Laboratory data

- SrYbSi2Al2O2N5 (P63mc, powder, SrYb[Si4N7] type, Si/Al and O/N substituted): unit cell (lab-measured) a = 6.042 Å, c = 9.82 Å
- TaCoB2 (Pnma): unit cell (lab-measured) b = 3.115 Å
- Np (Pnma): unit cell (lab-measured) a = 6.663 Å, b = 4.723 Å, c = 4.887 Å, 19.22 Å³ per atom
- Re0.4Mo0.6C (Fm-3m, rocksalt): unit cell (lab-measured) a = 4.134 Å
- Bi4ClI3O4 (P4/nmm): unit cell (lab-measured) a = 3.963 Å, c = 9.061 Å
- Na3B6NO13 (Pnma): unit cell (lab-measured) a = 12.589 Å, b = 10.015 Å, c = 7.679 Å, 10.52 Å³ per atom
- K5HC2N4 (P4/ncc, 293 K): unit cell (lab-measured) a = 9.095 Å, c = 11.029 Å, 19.01 Å³ per atom
- HfC8Cl4O2 (P212121): unit cell (lab-measured) a = 7.914 Å, b = 12.806 Å, c = 14.357 Å, 24.25 Å³ per atom
- NdTe2Se (Cmcm): unit cell (lab-measured) a = 4.256 Å, b = 24.993 Å, c = 4.258 Å, 28.31 Å³ per atom
- H6CN4O (P21/c): unit cell (lab-measured) 7.95 Å³ per atom
- Yb3Al5O12 (Ia-3d, 293 K): unit cell (lab-measured) a = 11.939 Å, 10.64 Å³ per atom
- Ba3Yb2O5H2 (I4/mmm, Ba3Bi2O5I2-type tetragonal, 180 K): unit cell (lab-measured) a = 4.334 Å, c = 22.72 Å
- LiBH4O4 (Pbca): unit cell (lab-measured) a = 7.958 Å, b = 8.548 Å, c = 9.169 Å, 7.80 Å³ per atom
- TmAgSn (P-62m, polycrystal): unit cell (lab-measured) a = 7.264 Å, c = 4.437 Å
- EuPO4 (P21/c): unit cell (lab-measured) 11.73 Å³ per atom
- VAsO5 (P21/c, 298 K): unit cell (lab-measured) 11.92 Å³ per atom